Experimental results

composition	melting point (lab-measured) [K]
Bi2Te3 (R-3m)	859
GdZn2 (Imma, polycrystal)	1283
ZrNiSn (F-43m)	1738
MgAl2O4 (Fd-3m)	2408
C3H5N3O4 (Cc)	365
Rb3PrCl6 (Fm-3m)	1037
C14H14N4O4 (P21/c)	417
Cs2O (R-3m)	768.1
Y2SiO5 (C2/c)	2200
PdTe2 (P-3m1)	1025
K2CrO4 (P63/mmc, powder)	1250
GaAs (F-43m)	1511
Ta (Im-3m)	3287
Mg2Ge (Fm-3m)	1390
CuAlCl4 (P-42c)	509
Sm2S3 (I-43d)	1990